- Er2CoAl4Ge2 (I4/mmm): unit cell (measured) a = 4.1 Å, c = 19.33 Å
- Ba3AlP3 (Cmce, 200 K): unit cell (measured) a = 19.36 Å